| Crystal | E_g (eV) |
|---|---|
| RbH | 4.91 |
| RbPb₂Cl₅ | 4.83 |
| RbV₃Sb₅ | 0 |
| RbCaF₃ | 10.9 |
| Rb₂CuCl₂Br₂ | 1.88 |
| RbPb₂Br₄I | 2.94 |
| RbSmGeSe₄ | 2.2 |
| RbOs₂O₆ | 0 |
| Rb₃Sb | 1.0 |
| Rb₂InP₂S₇ | 3.23 |